For Rb7Sb3Cl16, E_g = 3.27 eV.

NbCl5 is a semiconductor. Its gap is 2.7 eV.

SrBiClO2 has a 3.5 eV gap.

The valence and conduction bands of Y2Cl3 are separated by approximately 1.14 eV.

RbGeCl3 possesses a gap of 3.9 eV.

PbVO3Cl possesses a gap of about 2.25 eV.